The conduction band of Cu₂I₂Se₆ lies around 1.95 eV above its valence band. For CuPb₁₃Sb₇S₂₄, the bandgap is approximately 1.44 eV.